Table 3. Band gap of some solids
Material	$E_g$ (eV)
strontium yttrium tantalate	4.7
copper(I) oxide (Cu₂O)	2.1
Bi₁₂SnO₂₀	2.86
SiHO0.14	2.47